Experiment gives CaMg(CO3)2 (R-3, powder, dolomite, ordered, 298 K) a bulk modulus of 91 GPa. Experiment gives FeS2 (Pa-3) a bulk modulus of 141 GPa. Experiments find that Y2C2I2 (C2/m, powder, layered monoclinic C2/m, 300 K) has a bulk modulus of 37 GPa. Experiment gives CuFe2S3 (Pnma, orthorhombic cubanite, 300 K) a bulk modulus of 55 GPa. Experiment gives BeAl2O4 (Pnma) a bulk modulus of 240 GPa. Experiments find that CuCl (F-43m, powder) has a bulk modulus of 38 GPa. Experiments find that Cd(CN)2 (Pn-3m, powder, cubic phase I, cyanide orientationally disordered, 250 K) has a bulk modulus of 13 GPa. Experiments find that Mn2.43Fe0.47Ca0.12Al1.98Si3O12 (Ia-3d, 298 K) has a bulk modulus of 174 GPa. Experiment gives Mg2SiO4 (Imma) a bulk modulus of 174 GPa. Experiments find that ZnGa2Se4 (I-42m, powder, defect stannite, 300 K) has a bulk modulus of 47 GPa. Experiment gives Zr2InC (P63/mmc, powder, 211 MAX phase, hexagonal) a bulk modulus of 127 GPa. Experiment gives Cu (Fm-3m, 300 K) a bulk modulus of 137 GPa. Experiments find that EuPd3B0.48 (Pm-3m, powder, cubic, boron-filled Cu3Au type (perovskite-related), 300 K) has a bulk modulus of 125 GPa. Experiment gives ThC (Fm-3m, for a composition of about ThC₀.₉₅, at 300 K, by x-ray diffraction under pressure, on a powder) a bulk modulus of 147 GPa. Experiment gives Na2IrO3 (C2/m) a bulk modulus of 90 GPa. Experiment gives LaAl0.25Ni4.75 (P6/mmm, 0 K) a bulk modulus of 138 GPa. Experiments find that Gd3Ga5O12 (Ia-3d) has a bulk modulus of 169 GPa. Experiments find that CaFeSi2O6 (C2/c, monoclinic clinopyroxene, 300 K) has a bulk modulus of 117 GPa. Experiment gives CuI (F-43m, powder) a bulk modulus of 37 GPa. Experiment gives TmPO4 (I41/amd, zircon, 300 K) a bulk modulus of 144 GPa. Experiments find that YS (Fm-3m, powder) has a bulk modulus of 93 GPa. Experiment gives PbBi2Te4 (R-3m, powder) a bulk modulus of 42 GPa. Experiment gives CaZrO3 (Pnma) a bulk modulus of 154 GPa. Experiment gives SrAl2Si2O8 (C2/c, monoclinic feldspar) a bulk modulus of 84 GPa. Experiments find that BaMoO4 (I41/a, powder, scheelite) has a bulk modulus of 56 GPa. Experiments find that Zn(CN)2 (Pn-3m, powder, cubic, head-to-tail disordered cyanide, 150 K) has a bulk modulus of 37 GPa. Experiments find that PuO2 (Fm-3m, polycrystal) has a bulk modulus of 225 GPa. Experiments find that UB12 (Fm-3m) has a bulk modulus of 249 GPa. Experiment gives BaCO3 (Pnma) a bulk modulus of 50 GPa. Experiments find that TiSb2 (I4/mcm, CuAl2-type) has a bulk modulus of 91 GPa. Experiments find that YAsO4 (I41/a, powder, 295 K) has a bulk modulus of 149 GPa. Experiment gives EuO (Fm-3m) a bulk modulus of 118 GPa.